Band gap
- Eu2ZnGe2S6O: 2.35 eV
- PrO2: 2.0 eV
- Y2Mo4O15: 3.5 eV
- Cu3NaSn2O6: 2.2 eV
- TiO2 (rutile): 3.0 eV
- Ce2TeO2: 2.1 eV
- Bi12SnO20: 2.86 eV
- Ag2CO3: 2.5 eV
- Ti0.993V0.007O2: 3.18 eV
- Ti0.95Sb0.05O2: 3.1 eV